The band gap is 1.3 eV for Cs2PtI6, 3.2 eV for Cs4Cd(BiCl6)2, 1.9 eV for Cs2SnGeBr6, 1.63 eV for Cs2Hg6S7, 1.45 eV for Cs2SnAs2Se9 and 2.13 eV for Cs3Bi2Br4.44I4.56.